Gap
- calcium bismuth titanate (CaBi4Ti4O15): 3.36 eV
- barium bismuth niobate (BaBi2Nb2O9): 3.3 eV
- BiPt: 0 eV
- Cu3BiS3: 1.2 eV
- Sr2F2Bi0.667S2: 1.85 eV
- ZnBi2O6: 1.8 eV